Forbidden gap
- Cu1.1Al0.9Se1.9: 2.61 eV
- CuGaSnSe₄: 1.42 eV
- Nd₂Se₃: 1.6 eV
- BaPd(SeO₃)₂: 2.15 eV
- YMo₆Se₈: 0 eV
- Ba₂AsSbSe₅: 1.43 eV
- K₂EuGeSe₅: 1.84 eV
- Li₂CdGeSe₄: 2.5 eV
- LiMo₆Se₈: 0 eV
- CsCdCeSe₃: 2.4 eV